Some typical values of the band gap are 0 eV for Li, 4.09 eV for LiNb0.3Ta0.7O3, 3.5 eV for LiTa₃(Bi₂O₇)₂, 5.6 eV for LiGaO₂, 1.54 eV for Li₂CuMo₂O₈, 1.5 eV for LiInTe₂, 8.0 eV for Li₃PO₄, 3.84 eV for Li0.031Ni0.969O, 2.5 eV for Li₂CdGeSe₄ and 7.6 eV for LiBr.